Values from experiment

In the laboratory, Cr2CuSe4 (Fd-3m, give or take 0.13, at 4.2 K, by magnetisation measurement) shows a net moment of 5 μB per formula unit. In the laboratory, Co2MnAl (Fm-3m, at 4.2 K, by magnetometry, on a polycrystal) shows a net moment of 4 μB per formula unit. In the laboratory, EuS (Fm-3m, roughly, at a low temperature, by SQUID magnetometry, on a sintered polycrystal) shows a net moment of 7 μB per formula unit.